What is the gap of lanthanum (La)? It has none, as it is a metal.

La3Pt4 is a metal, with no gap.

What is the gap of LaNi? It has none, as it is a metal.

LaNiPO is a metal (Eg = 0 eV).

Lanthanum manganese oxide (LaMnO3) exhibits a gap of 1.1 eV.

The gap of lanthana (La2O3) is 6.0 eV.

Rubidium lanthanum tantalate has a gap of about 3.88 eV.

La3WO6Cl3 is characterized by a gap of around 3.84 eV.

Eg(lanthanum(III) molybdate) = 3.6 eV.

Another example is CdLa2S4, with a gap of 2.6 eV.